MgTi(NiSb)₂
Band gap: 0.22 eV

TiOsP
Band gap: 0 eV

Na₂Ti₆O₁₃
Band gap: 3.5 eV

Nb0.1Ti0.9
Band gap: 0 eV

Sr₃Ti₂O₇
Band gap: 3.2 eV

Bi₃TiNbO₉
Band gap: 3.1 eV

K₂La₂Ti₃O₁₀
Band gap: 3.6 eV

Cs₂TiAg₂S₄
Band gap: 2.44 eV

CaLa₄Ti₄O₁₅
Band gap: 3.79 eV

La₂Ti₂O₇
Band gap: 3.8 eV